Li2IrSi3 is a metallic conductor, and has no band gap. The band gap of Li2MnSn3S8 (1.28 eV) is narrower than that of LiIn(IO3)4 (4.27 eV). LiAsSe2 is known to have a band gap of 1.06 eV. LiGa2Rh is a metallic conductor, and has no band gap. The accepted value for the band gap of Li3Bi is around 0.7 eV. Li2O2 is characterized by a band gap of about 3.0 eV. How wide is the band gap in Li0.016Ni0.984O? It's 3.85 eV. The conduction band of Li4CdGe2S7 lies 3.6 eV above its valence band. The valence and conduction bands of LiBO2 are separated by approximately 7.56 eV.